Na2Ta4O11 (R-3c, powder) was studied experimentally, and its band gap equals 4.3 eV.

As measured, CsCuBr3 (C2221, powder, orthorhombic, face-sharing octahedral dimers, diffuse reflectance UV-Vis, 300 K) is found to have a band gap of 1.8 eV.

Pb0.81Sn0.19Se (Fm-3m, magneto-optical Landau level spectroscopy, 4.2 K) was studied experimentally, and its band gap equals 0.02 eV.

Al7Sb3As4 (F-43m, photocurrent spectrum) was studied experimentally, and its band gap equals 1.6 eV.

Cs2MnP2Se6 (P21/c, powder, diffuse reflectance, 295 K) was studied experimentally, and its band gap equals 2.2 eV.

BiMnVO5 (P-1, powder, diffuse reflectance) was studied experimentally, and its band gap equals 1.8 eV.

As measured, CrSi2 (P6422, film, 29 nm, (0001) face, temperature dependence of resistivity) is found to have a band gap of 0.3 eV.

SnH5CI1.9Br1.1N2 (Amm2, film, wavelength of the band-edge photoluminescence peak) was studied experimentally, and its band gap equals 1.7 eV.